The energy gap is 1.46 eV for Gd4O4Se3, 3.6 eV for barium calcium tungstate, 3.5 eV for potassium hexatitanate (K2Ti6O13), 1.7 eV for barium orthoplumbate, 8.0 eV for lithium orthophosphate and 2.0 eV for CuNbO3 (monoclinic).